Table 1. Band-gap energy of some solids
Material	$E_g$ (eV)
GdRh₃B	0
CeIr₃B₂	0
GAB (GdAl₃(BO₃)₄)	7.08
KB₃P₂S₁₀	3.49